Mg2YVO6 is a semiconductor. Its bandgap is 2.9 eV. Mg(ScSe2)2 has a 2.3 eV bandgap.